MgB7 is characterized by an energy gap of around 1.9 eV. It takes 3.3 eV to lift an electron across the energy gap of B6P. CoB has no energy gap: it is a metal. LuB2C2 is a metal (Eg = 0 eV). It takes around 7.56 eV to lift an electron across the energy gap of LiBO2. YbB6 possesses an energy gap of 0.3 eV. NaB3P2S10 is known to have an energy gap of approximately 3.42 eV. UIr3B2 has no energy gap: it is a metal. Take the energy gap of B2S3 to be 3.7 eV. For Zr0.75Nb0.25B2, the energy gap is zero.